| Crystal | Eg (eV) |
|---|---|
| Co0.6Zn0.4Fe2O4 | 1.32 |
| strontium chromate(VI) (SrCrO4) | 2.44 |
| BaLa2Ti3O10 | 3.33 |
| BaLa2ZnO5 | 4.7 |
| neodymium chromite | 3.1 |
| strontium tantalum oxynitride | 2.1 |